| Crystal | $E_g$ (eV) |
|---|---|
| Li2WO4 | 4.1 |
| Ti0.99Cu0.01O2 | 3.08 |
| Na2Te3Mo3O16 | 2.95 |
| Mn4Ta2O9 | 3.5 |
| Sr2SnO4 | 4.6 |
| Li3TaO4 | 4.65 |
| TbMn2O5 | 1.4 |
| Ag2SO3 | 3.31 |
| ScV0.2P0.8O4 | 4.18 |
| HoCrO3 | 3.29 |